With a forbidden gap of approximately 1.36 eV, (NH4)2PtI6 is a semiconductor. The forbidden gap of InI3 (P21/c) is 2.71 eV. Ba1.764H2.529I has a wider forbidden gap (3.1 eV) than Rb2Au2I6 (1.11 eV).